Band gap
- Sr3Ge2O4Se3: 2.96 eV
- SrPd2Sb2: 0 eV
- Sr2MgMoO6: 2.7 eV
- Sr3Sc2Ag2Se2O5: 2.4 eV
- Sr2Ni0.4Zn0.6TeO6: 3.86 eV
- Sr: 0 eV